NaIn₅S₈ is characterized by a band gap of about 2.4 eV. How wide is the band gap in gallium(II) sulfide (GaS)? It's around 2.5 eV. BiCuOS0.5Se0.5 is a semiconductor. Its band gap is around 0.89 eV. For Cs₂Sb₂Sn₃S₁₀, the band gap is approximately 2.34 eV.